Reported measurements

[measured] TiN (Fm-3m, film): (200) lattice plane spacing d200 (half the cubic lattice constant) of N-deficient TiN with 8.9 at.% B (of all atoms) on N sites; the spacing itself, up from 2.129 Å in B-free TiN0.87: value = 2.158 A
[measured] LiNbO3 (R3c, powder): Length of the three short Fe-O bonds of mostly Fe2+ on the Li site in reduced LiNbO3 with 1 mol% Fe (the short Li-O bond in the undoped crystal is about 2.06 A): value = 2.08 A
[measured] TaSe2 (P63/mmc, 40 K): Lattice constant c of 2H-TaSe2 at 40 K under 0.3 GPa of hydrostatic pressure (low-pressure reference point of a compression run): value = 12.574 A
[measured] CeO2 (Fm-3m): La-O nearest-neighbour bond length in CeO2 with 10% of the Ce replaced by La: value = 2.465 A
[measured] CuGeO3 (Pmma, powder, 78 K): Ni–O distance to the two apical oxygens for Ni on the Cu site at 6% Ni, shorter than the host's apical Cu–O distance of 2.78 Å (of two similarly good EXAFS fits, the one that agrees with ionic radii): value = 2.33 A
[measured] Fe (Im-3m, film, (110) face): Thickness of an uncovered Fe(110) film on W(110) above which the in-plane reorientation from [1-10] (thinner films) is complete and the magnetisation lies uniformly along the bulk easy axis [001]: value = 56 A
[measured] LiCaMgSiN3 (C2/m): Lengthening of the longest site-averaged (Ca,Sr)-N bond of the octahedron (2.748 A without Sr) when 6% of the Ca is replaced by Sr (positive means longer): value = 0.008 A
[measured] GaAs (F-43m, film): Fe-As nearest-neighbour bond length around Fe, assigned to the Ga site, in GaAs with 4% of Ga replaced by Fe (fitted coordination 5.7); shorter than the host Ga-As bond of 2.45 Å: value = 2.4 A
[measured] NiSi (Pmmn, polycrystal, 295 K): Lattice constant b (the shortest axis) of Pmmn NiSi under 44 GPa of quasi-hydrostatic pressure at room temperature, down from 3.021 A at zero pressure: value = 2.6845 A
[measured] LaB6 (Pm-3m, 300 K): Cubic lattice constant under 22.3 GPa of pressure, down from 4.1581 A at ambient pressure: value = 4.0176 A
[measured] Nb3Sn (Pm-3n, polycrystal): Distance from a Ti dopant on the Nb site to its 4 Sn neighbours, in Nb3Sn with 1.73 at.% Ti and 23.4 at.% Sn (Nb-Sn in undoped Nb3Sn by the same method: 2.948 Å): value = 2.91 A
[measured] Cr (Im-3m, film): Cr layer thickness in Fe/Cr(001) superlattices below which the Cr layers' antiferromagnetic (incommensurate spin-density-wave) Neel transition is suppressed; above it the Neel temperature rises quickly towards the bulk value (Cr thickness varied, Fe thickness not stated to match it): value = 42 A
[measured] ZnTe (F-43m, powder, 10 K): Amount by which the Zn-Se nearest-neighbour bond is shorter than the Zn-Te bond within the same zincblende ZnSe1-xTex alloy (Se fractions 1/6 to 5/6); the two bonds stay distinct, near their end-member lengths: value = 0.14 A
[measured] P (R-3m, 298 K): Rhombohedral-cell edge a of A7 phosphorus under 6.05 GPa of hydrostatic pressure at 298 K (it shrinks to 3.440 A at 9.72 GPa): value = 3.516 A
[measured] CaO (Fm-3m, powder, 295 K): Cd-O nearest-neighbour bond length in rock-salt CaO with 30% of the Ca replaced by Cd, at room temperature: value = 2.374 A
[measured] Zr (P63/mmc, along c, 298 K): Lattice constant c of hcp Zr compressed to a pressure of 5.34 GPa at 298 K, down from 5.146 A at zero pressure: value = 5.061 A